The accepted value for the bandgap of BaGa₂Sb₂ is approximately 0.35 eV. The conduction band of NaSbSe₂ lies around 1.3 eV above its valence band. Sr₂InSbO₆'s bandgap is about 4.2 eV. E_g(antimony trifluoride) = 4.3 eV. It takes approximately 1.5 eV to lift an electron across the bandgap of copper antimony disulfide (CuSbS₂). IrSb₂ has a 0.98 eV bandgap.